Gap
- KFe₂As₂: 0 eV
- iron disilicide: 0.85 eV
- YbFO (YbFeO₃): 2.1 eV
- CeFe₂Ge₂: 0 eV
- CFTS (Cu₂FeSnS₄): 1.5 eV
- KCa₂Fe₄As₄F₂: 0 eV